How wide is the bandgap in caesium metavanadate? It's around 3.1 eV. CsLi0.2W1.8O6 (E_g = 3.5 eV) is a wide-gap material. The conduction band of caesium sodium bismuth chloride (Cs2NaBiCl6) lies about 3.42 eV above its valence band. Cesium magnesium iodide (CsMgI3) is a wide-gap material with a bandgap of approximately 4.8 eV.